Band gap
- K3Sb (α): 1.1 eV
- KSnSb: 0.54 eV
- CuSbS2: 1.5 eV
- Ba2ScSbO6: 4.2 eV
- Ba3Sc2Ag2Se2O5: 2.58 eV
- ScAs: 0 eV
- CsSc(SeO3)2: 5.2 eV
- Ru2Sc: 0 eV
- ScPd2Sn: 0 eV
- ScV0.5P0.5O4: 3.46 eV